For CsBaAsS4, E_g = 2.91 eV.

Another example is Ba5(BO3)3F, with a band gap of 5.3 eV.

How wide is the band gap in Ba1.764H2.529I? It's approximately 3.1 eV.

Ba2CdTeO6's band gap is around 3.3 eV.

Li2BaSnS4 has a 3.07 eV band gap.

For BaHgGeSe4, E_g = 2.49 eV.

The conduction band of Cu2BaSnSe4 lies approximately 1.72 eV above its valence band.

For BaBiTe3, E_g = 0.26 eV.

The band gap in K2BaP2S6 amounts to 4.1 eV.

BaIn2O4 possesses a band gap of about 2.8 eV.